The bandgap of LaNi₂AsN is 0 eV, as it is metallic. LaSb₂ has a bandgap of 0 eV. It is a metal. The bandgap of Ir₃La is 0 eV, as it is metallic. La₃Tl is metallic, so its bandgap is 0 eV. For LaOBr, the bandgap is 5.35 eV. Take the bandgap of LaBiFe₂O₆ to be 2.17 eV.